Table 9. Gap of some solids
Material	Eg (eV)
chromium antimony trisulfide (CrSbS₃)	0.9
RuSb₂Te	1.2